| Material | Energy gap (eV) |
|---|---|
| La5Ti2CuS5O7 | 1.9 |
| Cu2ZnSn0.1Ge0.9S4 | 2.2 |
| Li4GeS4 | 4.13 |
| Tl2In2SeS3 | 2.19 |
| K2Ag2Sn2S6 | 2.43 |
| CdDy2S4 | 2.5 |